Thorium nitride chloride (ThNCl) is known to have an energy gap of about 3.79 eV.

C₂H₈CdI₂N₄S₂'s energy gap is 3.83 eV.